Band gap
- CuAlBrCl3: 4.39 eV
- Cu2EuGeS4: 2.32 eV
- CuGaSe2: 1.68 eV
- Ca2CuO3: 1.7 eV
- CuLaPbS3: 1.5 eV
- CuGe2P3: 0.9 eV